LiCu3TiSe4 is a semiconductor. Its energy gap is around 1.86 eV.

Ti4AlN3 is a metal (E_g = 0 eV).